The band gap of La3Pt4 is 0 eV, as it is metallic.

UPt4Au is a metallic conductor, and has no band gap.

PtZr is a metal, with no band gap.

Pt0.5Ni0.5 is a metal ($E_g$ = 0 eV).